Band-gap energy
- Sr₂GeGa₂S₆O: 3.15 eV
- SnPbO₃: 2.8 eV
- Cs₂O: 2.0 eV
- ZrV₂O₇: 2.05 eV
- Sm₂O₃: 5.0 eV
- Ti(SnO₂)₂: 1.5 eV
- LaRhO₃: 1.6 eV
- Bi₄ClI₃O₄: 1.81 eV
- Te₂V₂O₉: 2.0 eV
- Ag₅IO₆: 1.4 eV